The band-gap energy is 4.3 eV for Na2Ta4O11 and 1.3 eV for NaSbSe2.